SrCuO2 exhibits a band gap of 1.42 eV. Eg(Sr3Sc2Ag2Se2O5) = 2.4 eV. The accepted value for the band gap of Sr3AlSb3 is 0.7 eV. Sr2Ni0.8Zn0.2TeO6 is a wide-gap material. Its band gap is 3.76 eV. SrLa2Ti3O10 is characterized by a band gap of 3.14 eV. For SrEr2S4, the band gap is 3.54 eV.